For FeZnMo3O8, E_g = 1.2 eV.

ZrMo2 has a forbidden gap of 0 eV. It is a metal.

The forbidden gap of MoBe12 is 0 eV, as it is metallic.

The valence and conduction bands of Fe2Mo3O8 are separated by 1.0 eV.